Sb₄Cl₂O₅ is a wide-gap material with a gap of 3.4 eV.

K₃Sb (α) has a 1.1 eV gap.

SbF₃ has a 4.3 eV gap.

Sr₂Sb₂O₇ (E_g = 4.0 eV) is a wide-gap material.

It takes 0.27 eV to lift an electron across the gap of Mg3Sb1.4Bi0.6.

SbSBr is a semiconductor. Its gap is 2.22 eV.